For Hg3K, the band gap is zero.

KHgAs is known to have a band gap of 0.14 eV.